Experimental results

Experiment gives Yb (Fm-3m, polycrystal, 295 K) a Poisson's ratio of 0.207. Experiment gives MoSi2 (I4/mmm) a Poisson's ratio of 0.15. Experiments find that Pu (P21/m, at 298 K, by resonant ultrasound spectroscopy, on a polycrystal) has a Poisson's ratio of 0.178. Experiment gives Al (Fm-3m, polycrystal, 295 K) a Poisson's ratio of 0.35. Experiments find that TaC0.99 (Fm-3m) has a Poisson's ratio of 0.21. Experiment gives La2AlNi9 (P6/mmm, 295 K) a Poisson's ratio of 0.31. Experiment gives LiCl (Fm-3m, 300 K) a Poisson's ratio of 0.244. Experiment gives SiO2 (P43212) a Poisson's ratio of -0.164.